The band gap is 0 eV for W3Re, 3.6 eV for tricalcium tungstate (Ca3WO6), 3.0 eV for Bi2W2O9, 2.56 eV for Bi2Mo0.94W0.06O6, 1.35 eV for Cs2WO1.3Cl4.7, 4.0 eV for Sr2WO5, 1.2 eV for lanthanum tungsten nitride, 1.35 eV for tungsten disulphide, 0 eV for W3Os and 0 eV for tungsten monophosphide (WP).